SrZnGeS₄ is characterized by a band gap of approximately 3.63 eV.

Ce₂Zn₁₇ is metallic, so its band gap is 0 eV.

ZnBi₂O₆ is a semiconductor. Its band gap is about 1.8 eV.

Consider Sr₂ZnCu₂(SeO)₂, which has a band gap of 2.16 eV.